The valence and conduction bands of BiCuTeO are separated by 0.4 eV. For bismuth(III) oxybromide (BiOBr), the energy gap is approximately 2.75 eV. Take the energy gap of BiCuOS0.5Se0.5 to be around 0.89 eV. For cesium bismuth bromide, the energy gap is approximately 2.54 eV. TlBiP2S6 is a semiconductor whose energy gap is 1.81 eV. What is the energy gap of KBiFe2O5? It is about 1.6 eV.